## Co2V2O7 (P21/c, ceramic, monoclinic, 293 to 773 K)
Lab-measured results
linear thermal expansion coefficient: 9.23 10⁻⁶/K

## ZrC0.96 (Fm-3m, 300 to 1200 K)
Lab-measured results
linear thermal expansion coefficient: 7 10⁻⁶/K